Reported measurements

[measured] SiMo3 (Pm-3n): Slope of the cubic lattice parameter of Si-deficient (Mo-rich) A15 Mo3Si against Si content, between 23.5 and 24 at.% Si: -0.0007 nm per at.% Si. Negative means the cell shrinks as Si content rises, so it expands by 0.0007 nm for each at.% of Si replaced by excess Mo. Ascribed to the larger Mo atoms taking the place of Si (Mo-on-Si antisites); the defect type is inferred, not observed directly: value = -0.0007 nm per at.% Si